Ni(CN)2 is a semiconductor whose bandgap is approximately 2.0 eV.

The bandgap of Ce2C3 is 0 eV, as it is metallic.

Nb2CCl2 is a metal (E_g = 0 eV).

The bandgap in C26H16 amounts to 1.4 eV.

Ti3GeC2 is a metal (E_g = 0 eV).

CuAlBr3Cl's bandgap is 4.39 eV.